GaP
Band gap: 2.26 eV

Sn3PO4F3
Band gap: 4.31 eV

InPS4
Band gap: 3.44 eV

Li3AlP2
Band gap: 2.75 eV